Cs2SnAs2Se9
Band gap: 1.45 eV

K2EuSiSe5
Band gap: 2.0 eV

Y4Ti(SeO)4
Band gap: 0.32 eV

Pd2Se
Band gap: 0 eV

YbSe
Band gap: 1.35 eV

TlBiP2Se6
Band gap: 1.23 eV